The gap is 1.5 eV in bismuth selenide bromide, against 1.4 eV in CsSnI2Br. What is the gap of Hg3AsSe4Br? It is 2.1 eV. Cs2SnCl5.77Br0.23 has a 4.63 eV gap.